| formula | superconducting temperature [K], experimental |
|---|---|
| Tl2Mo6Se6 (P63/m, with about 6% of the Tl missing, by AC susceptibility, on single crystals and polycrystals) | 4.2 |
| URu2Si2 (I4/mmm, roughly, from the zero of resistivity, on single crystals) | 1.4 |
| PrRu4As12 (Im-3, by specific heat, on a polycrystal) | 2.3 |
| Ga (Cmce) | 1.1 |
| SrSn4 (Cmcm, roughly, the transition's onset, by magnetic susceptibility, on a single crystal) | 4.8 |
| LiGa2Rh (Fm-3m, by heat capacity and magnetic susceptibility, on a polycrystal) | 2.4 |
| GeIrZr (Pnma, by magnetisation, on a polycrystal) | 2.8 |
| LaSi5 (C2/m) | 12 |
| Ge2Ir2La (P4/nmm) | 1.5 |
| Ru (P63/mmc) | 0.5 |
| CuS (Cmcm) | 1.6 |
| CeIr3 (R-3m, from the heat capacity, on a polycrystal) | 3.1 |
| PrFePO (P4/nmm, from the jump in heat capacity, on single crystals annealed in oxygen) | 3.6 |
| Ce2PdIn8 (P4/mmm, by heat capacity, on single crystals) | 0.68 |
| ZrRuP (Pnma) | 3.8 |
| Ba4Y2Cu6O13 (Pmmm, by magnetisation, on a single crystal) | 58 |
| Ge2Pd2Yb (I4/mmm) | 1.2 |
| HfV2Ga4 (I4/mmm) | 4.1 |